FeGa2.724Al0.276 is a narrow-gap material whose band gap is 0.42 eV.

NdGaO₃ has a 3.8 eV band gap.

For Y₄GaSbS₉, the band gap is 2.06 eV.

GaS has a 2.5 eV band gap.

GaAs0.6P0.4 has a 1.91 eV band gap.

In0.93Ga0.07As has a 0.48 eV band gap.